Measured properties

composition & method & value [1e-3 A^2] \\
\hline
CoSi (P213): EXAFS Debye-Waller factor (mean-square spread of the distance, thermal plus static) of the nearest Co-Co pair at room temperature in unsubstituted CoSi, the x = 0 reference of a CoSi1-xGex series; absolute value, +/-0.4 & experiment & 3.2 \\